With a band gap of 1.48 eV, Pb₃Se₂Br₂ is a semiconductor.

For Cs2SnCl4.86Br1.14, Eg = 4.03 eV.

The valence and conduction bands of CsSnBr2.01Cl0.99 are separated by approximately 2.1 eV.

InBr's band gap is around 2.13 eV.

The band gap is 4.39 eV in CuAlBrCl₃, against 2.17 eV in K₂TeBr₆.